Consider FeAsS, which has a gap of approximately 0.78 eV. In0.82Ga0.18As exhibits a gap of approximately 0.54 eV. The gap of Fe₂As is 0 eV, as it is metallic. CrAs has a gap of 0 eV. It is a metal. LaZnAsO is known to have a gap of 1.5 eV. NaAsS₂'s gap is 2.23 eV. Ba2As2S4.8Se0.2 is a semiconductor whose gap is 1.92 eV. As₂O₃ is characterized by a gap of around 4.0 eV. Tl₃AsSe₃ has a gap of 1.3 eV. As₄U₃ has a gap of 0 eV. It is a metal.